Experiment gives Cr3PtN (Pm-3m) a unit cell of a = 3.879 Å. Experiment gives SbN6S8Cl5 (P21/c) a unit cell of 21.81 Å³ per atom. Experiment gives Ba0.6Sr0.4Ti0.5Zr0.5O3 (Pm-3m) a unit cell of a = 4.065 Å. Experiment gives Zn2B8H22C6N4O15 (P21/c, 293 K) a unit cell of 8.83 Å³ per atom.